Na2S2O3 (P21/c) was studied experimentally, and its unit cell equals 15.81 Å³ per atom.

As measured, Li2GeF6 (P321) is found to have a unit cell of a = 8.41 Å, c = 4.62 Å, 10.48 Å³ per atom.

KIn2F7 (P21/m) was studied experimentally, and its unit cell equals 14.44 Å³ per atom.

As measured, Ba2HoSbO6 (Fm-3m, powder) is found to have a unit cell of a = 8.412 Å.

As measured, Bi6Te2O15 (Pnma) is found to have a unit cell of a = 10.637 Å, b = 22.797 Å, c = 5.414 Å, 14.27 Å³ per atom.

As measured, MgS (Fm-3m, powder, 298 K) is found to have a unit cell of a = 5.2 Å.

SnPSe3 (P21/c) was studied experimentally, and its unit cell equals a = 6.81 Å, b = 7.679 Å, c = 11.706 Å.

CaGa2O4 (P21/c) was studied experimentally, and its unit cell equals 13.29 Å³ per atom.

Co0.37Pt0.63 (Fm-3m) was studied experimentally, and its unit cell equals a = 3.793 Å.

Tb2Rh3Ga (R-3m, polycrystal) was studied experimentally, and its unit cell equals c = 11.841 Å.

SmF3 (Pnma, 293 K) was studied experimentally, and its unit cell equals a = 6.696 Å, b = 7.071 Å, c = 4.386 Å.

As measured, LuH9C4N2O8 (Pca21, 180 K) is found to have a unit cell of a = 18.105 Å, b = 6.526 Å, c = 7.504 Å, 9.24 Å³ per atom.